[measured] Y2O3 (Ia-3, powder): Linear compressibility of the lattice constant of bulk cubic Y2O3 under hydrostatic pressure (not biaxial strain), -(1/a)(da/dP) at ambient pressure, from data up to 12 GPa; positive means the lattice shrinks with pressure; uncertainty 0.5 in the same unit: value = 2.3 10^-3 per GPa